YbCu2Ge2 is a metal ($E_g$ = 0 eV).

The band gap in RbBiGeS4 amounts to 2.23 eV.

Tl2HgGeSe4 possesses a band gap of about 1.28 eV.

For Sr2CoGe2S6O, the band gap is 2.77 eV.